Values from experiment

| formula | unit cell, experimental |
|---|---|
| YMn6Sn4.14Ge1.86 (P6/mmm, 295 K) | a = 5.4 Å, c = 8.68 Å |
| Ca3B6H16O20 (C2/c) | 8.2 Å³ per atom |
| CoBMo (Pnma) | a = 5.74 Å, b = 3.23 Å, c = 6.63 Å, 10.3 Å³ per atom |
| VO2 (P21/c, powder) | a = 5.76 Å, b = 4.53 Å, c = 5.38 Å |
| LaPtSi3 (I4mm, powder, tetragonal BaNiSn3-type, 300 K) | a = 4.35 Å, c = 9.64 Å |
| DyNi0.74Bi1.76 (P4/nmm, 295 K) | a = 4.47 Å, c = 9.29 Å |
| Ba5Re3NO18 (P63cm) | a = 11.05 Å, c = 7.72 Å, 15.1 Å³ per atom |
| CeAgGa (Imma) | a = 4.66 Å, b = 7.44 Å, c = 7.92 Å |
| Tm4Zn5Ge6 (Cmc21) | a = 4.19 Å, b = 18.41 Å, c = 15.11 Å |
| KP2H3O6 (P21/c, 100 K) | 12.6 Å³ per atom |
| VNbTaRe (Im-3m) | a = 3.17 Å |
| UNi2Sn (Fm-3m) | a = 6.49 Å |
| Xe (P63/mmc, film, 26 K) | a = 4.34 Å |
| Mo8Ga41 (R-3, rhombohedral Mo8Ga41 type, hexagonal setting, 300 K) | a = 14.03 Å, c = 15.04 Å |
| K2SbAu (Cmcm) | c = 6.5 Å |
| Cu2OSeO3 (P213, powder, cubic P2_13, 10 K) | a = 8.91 Å |
| CeNi1.86P2 (I4/mmm, 295 K) | a = 3.96 Å, c = 9.46 Å |
| Co2MnSn (Fm-3m, polycrystal) | a = 5.99 Å |
| LuIr (Pm-3m) | a = 3.33 Å, 18.5 Å³ per atom |
| La2In0.72Li0.28Ge2 (P4/mbm, Mo2FeB2-type tetragonal, 300 K) | a = 7.61 Å, c = 4.45 Å |
| KHgF3 (Cmmm) | a = 6.2 Å, b = 6.28 Å, c = 4.41 Å, 17.2 Å³ per atom |
| LiAlTe2 (P3m1) | a = 4.48 Å, c = 7.1 Å |
| Pr2Pd3Ge5 (Ibam, powder, U2Co3Si5-type orthorhombic) | a = 10.15 Å, b = 12.08 Å, c = 6.14 Å |
| HfFe0.25Al1.75 (P63/mmc) | a = 5.22 Å, c = 8.54 Å |